ZrW2O8 exhibits a band gap of 4.0 eV.

How wide is the band gap in BaHf0.45Zr0.55S3? It's 1.88 eV.

Another example is ZrTe5, with a band gap of approximately 0.07 eV.

ZrSi is metallic, so its band gap is 0 eV.

Ba4Hf1.056Zr2.944S12 is a semiconductor with a band gap of about 1.88 eV.

ZrS2 has a 1.68 eV band gap.